Energy gap
- Sr3Ti2O5F4: 3.51 eV
- SrLa2Ti3O10: 3.14 eV
- K2Ti6O13: 3.5 eV
- LaTiO3: 0.2 eV
- Ti0.25Zr0.75: 0 eV
- Li2Ti6O13: 3.52 eV
- Ti3Sb: 0 eV
- Y0.667Cu3Ti4O12: 1.8 eV
- Cu3TiO4: 2.15 eV
- FeTi: 0 eV